Values from experiment

formula	value (measured) [A]
C2H8N2 (P21/c, 296 K): Lattice constant c of 1,2-diaminoethane phase I-alpha (P21/c, Z=2, the form that also freezes at ambient pressure) under 0.15 GPa at 296 K	5.528
Mg3BN3 (P63/mmc, powder): Longest Mg-N bond to the isolated nitride ion after the change from hexagonal P63/mmc to the high-pressure orthorhombic Pmmm phase; it lengthens from 2.046 A in P63/mmc as the ion's coordination rises from 5 to 6	2.202
Nb3Sn (Pm-3n, polycrystal): Distance from a Ti dopant on the Nb site to its 8 Nb neighbours in adjacent chains, in Nb3Sn with 1.31 at.% Ti and 23.1 at.% Sn (that Nb-Nb distance in undoped Nb3Sn by the same method: 3.241 Å)	3.236
YGa2 (P6/mmm, powder): Lattice constant a at a pressure of 8 GPa, just after the isostructural collapse to the low-c/a AlB2-type phase (4.19 A at zero pressure, 4.130 A at 6.32 GPa before the collapse)	4.218
B2Mo (R-3m, 295 K): Lattice constant a (hexagonal axes) of beta-MoB2 compressed to 60 GPa at room temperature, down from 3.010 A at 0.3 GPa	2.88
FePSe3 (R-3, powder): Lattice constant a (hexagonal axes) of R-3 FePSe3 under 0.7 GPa of hydrostatic pressure at room temperature (literature value at ambient pressure: 6.265 A)	6.238
MgB2 (P6/mmm, powder, 16 K): Spacing along c between a Mg plane and the adjacent B plane at 16 K in Mg0.5Al0.5B2, the naturally ordered MgB2/AlB2 superlattice of alternating single Mg and Al planes (n = 1), where the B planes relax towards Al	1.737
Se (P3121, powder): Se-Se distance between adjacent chains in crystalline selenium containing 2.4 at.% sulfur (SSe40); the absolute distance, not a change from pure Se	3.46
SnO2 (Pa-3, powder): Lattice constant a of the CaCl2-type (Pnnm) polymorph of SnO2 under a pressure of 13.6 GPa at room temperature (setting with a > b). Absolute value under pressure, not a change from Pa-3	4.6781
LaNbO4 (C2/c, powder, I2/c setting, 293 K): Lattice constant a in the body-centred I2/c setting (not the standard C2/c a) of LaNbO4 with 10% of Nb replaced by Sb, at 20 °C	5.5514
GaSb (F-43m): Ga-As nearest-neighbour bond length (+/- 0.02 A) in GaSb1-xAsx, one value given for compositions on both sides of the miscibility gap (x up to 0.11 and x from 0.9); it stays distinct from the Ga-Sb length	2.46
Ni (Fm-3m): Nearest-neighbour bond length around Fe minus that around Ni in fcc Ni with 10 to 50 at.% Fe (positive means longer around Fe); lower end of the reported range of 0.01 to 0.02 Å	0.01